K3Sb (α) is known to have a band gap of around 1.1 eV.

LaSb2 is a metallic conductor, and has no band gap.

Take the band gap of CoSb2 to be 0.17 eV.

CeSb is metallic, so its band gap is 0 eV.

Ga0.878In0.122As0.113Sb0.887 (Eg = 0.58 eV) is a semiconductor.

Eg(TlSbP2Se6) = 1.68 eV.

SbF3 exhibits a band gap of 4.3 eV.

Li3Sb (hexagonal) is a semiconductor whose band gap is approximately 1.0 eV.

How wide is the band gap in IrSb2? It's 0.98 eV.

Pb7Sb8S19 is known to have a band gap of around 1.4 eV.